What is the forbidden gap of PbTl₂? It has none, as it is a metal. The conduction band of Tl₄PbTe₃ lies around 0.19 eV above its valence band. PbTe0.55Se0.35S0.1 is known to have a forbidden gap of around 0.32 eV. Pb₉Sb₈S₂₁ has a 1.5 eV forbidden gap.